Laboratory data

[measured] Xe (Fm-3m, 295 K): Pressure at which the gradual martensitic fcc-to-hcp transition of solid xenon begins on compression at room temperature, with distinct hcp reflections appearing above it: value = 4.9 GPa
[measured] GaPO4 (P3121, powder): Pressure at which quartz-type GaPO4, on compression at room temperature, transforms to a disordered crystalline phase with six-coordinated Ga (indexed as orthorhombic Cmcm): value = 13.5 GPa
[measured] Ar (Fm-3m, 296 K): Lowest pressure at which hcp argon is first detected in fcc argon at 296 K; the change is partial, is helped by non-hydrostatic stress, and this is not an equilibrium phase boundary: value = 4.2 GPa
[measured] NaMgF3 (Pnma, powder, 295 K): Pressure at which Pnma perovskite NaMgF3 transforms to Cmcm post-perovskite on compression at room temperature: lower end of the observed 28 to 30 GPa interval: value = 28 GPa
[measured] CO2 (Pa-3): Zero-pressure bulk modulus of CO2 after the change from Pa-3 to the P42/mnm phase II, extrapolated from its room-temperature equation of state between 15.5 and 57.5 GPa with B0' = 6.29: value = 8.5 GPa
[measured] AgGaS2 (I-42d, chalcopyrite): chalcopyrite to monoclinic high-pressure phase: value = 4.2 GPa
[measured] Cd2Re2O7 (Fd-3m, distorted pyrochlore to ideal pyrochlore (phase I)): critical pressure where the structural transition Ts1 drops to zero temperature: value = 3.5 GPa
[measured] MnTe (P63/mmc, powder): Approximate pressure above which hexagonal NiAs-type MnTe transforms on compression to the orthorhombic MnP-type structure: about 20 GPa: value = 20 GPa